K0.3MoO3 is known to have a band gap of 0.15 eV. Take the band gap of CeO2 to be approximately 3.2 eV. Ti0.997V0.003O2 is a wide-gap material. Its band gap is 3.16 eV. For Zn2Mo3O8, the band gap is 1.9 eV. For CuYO2, $E_g$ = 3.5 eV. How wide is the band gap in Gd2CuO4? It's about 1.41 eV. LaGaO3 has a band gap of around 4.4 eV. YbVO4 is a wide-gap material with a band gap of approximately 3.79 eV. SrTaO2N exhibits a band gap of about 2.1 eV. The conduction band of La2Mn2Se2O3 lies approximately 1.38 eV above its valence band.